| Material | $E_g$ (eV) |
|---|---|
| GaSe0.7Te0.3 | 1.79 |
| SnS0.1Se0.9 | 0.86 |
| Ba3SnSb2Se8 | 0.97 |
| Li5GaSe4 | 3.2 |
| Sr2SnSe3F2 | 2.24 |
| Sr1.31Pb0.69GeSe4 | 1.65 |
| PbMo6Se8 | 0 |
| CuIn0.88Ga0.12Se2 | 1.02 |
| CuCr2Se4 | 0 |
| Cu3AsSe4 (I-42m) | 0.88 |